Some typical values of the bandgap are 2.62 eV for TbV2BiO8, 3.21 eV for Lu0.5Pr0.5VO4, 1.7 eV for YVO3 and 3.1 eV for CsVO3.